V3Re7 is a metallic conductor, and has no energy gap. The energy gap of Re2Zr is 0 eV, as it is metallic. ReSi2 is known to have an energy gap of 0.13 eV. What is the energy gap of Re7B3? It has none, as it is a metal. Re3Si5Y2 is a metallic conductor, and has no energy gap. Al6Re is metallic, so its energy gap is 0 eV. For La4Re6O19, the energy gap is zero. For ReO3, the energy gap is zero. Re2B is a metal, with no energy gap. For RbI, the energy gap is around 6.1 eV.